BPS₄ is a wide-gap material. Its band gap is 3.3 eV.

Going from In₃As₂P to MgTi₂(PO₅)₂, the band gap rises from 0.7 eV to 3.37 eV.

It takes 2.19 eV to lift an electron across the band gap of Cs₂MnP₂Se₆.

Another example is AlP, with a band gap of approximately 2.45 eV.

ScV0.6P0.4O4 is a wide-gap material. Its band gap is 3.2 eV.

Eu(CdP)₂ has a wider band gap (1.23 eV) than CdSnP₂ (1.17 eV).

Tl₃Bi₃(PS₄)₄ has a band gap of around 1.88 eV.

The conduction band of CeFe₄P₁₂ lies 0.13 eV above its valence band.